## YAl3 (P63/mmc, 773 K): La-rich edge of the miscibility gap between Ni3Sn-type YAl3 and LaAl3 at 500 °C, given as the highest Y fraction x of the La-rich YxLa1-xAl3 solid solution (single phase again once La replaces at least 84% of the Y)
Measured results
value: 0.16 Y fraction x of the rare-earth sites